Experimental results

[measured] Mg2Pb (Fm-3m): unit cell = a = 6.815 Å
[measured] Al4Pt (P3c1, powder): unit cell = a = 13.067 Å, c = 9.619 Å
[measured] YbBrO (P4/nmm): unit cell = a = 3.785 Å, c = 8.309 Å, 19.84 Å³ per atom
[measured] Sr2FeBrO3 (P4/nmm): unit cell = a = 3.931 Å, c = 15.152 Å, 16.72 Å³ per atom
[measured] Ba2ZrS4 (I4/mmm, 100 K): unit cell = a = 4.854 Å, c = 15.911 Å
[measured] YNi2Co2Si (P6/mmm, hexagonal CaCu5-type, 300 K): unit cell = a = 4.905 Å, c = 3.958 Å
[measured] Sr4Fe3MoO12 (Pm-3m): unit cell = a = 3.929 Å
[measured] MnCo2Al (Fm-3m, polycrystal, 295 K): unit cell = a = 5.765 Å
[measured] Re4(As2S)3 (F-43m): unit cell = a = 9.861 Å
[measured] Mn(BiSe2)2 (C2/m, 295 K): unit cell = b = 4.102 Å, c = 15.38 Å
[measured] Lu2Ge2O7 (P41212): unit cell = a = 6.702 Å, c = 12.175 Å, 12.43 Å³ per atom
[measured] Ni20Sn3B6 (Fm-3m): unit cell = a = 10.598 Å, 10.26 Å³ per atom
[measured] AsSe (P21/c): unit cell = 26.68 Å³ per atom
[measured] Mg0.92Al0.08B2 (P6/mmm): unit cell = a = 3.079 Å, c = 3.504 Å
[measured] DyMg2Cu9 (P63/mmc, powder, hexagonal, ordered CeNi3-derived, 300 K): unit cell = a = 5 Å, c = 16.2 Å
[measured] LaPt0.5Si1.5 (P6/mmm, hexagonal AlB2-type, 300 K): unit cell = a = 4.131 Å, c = 4.399 Å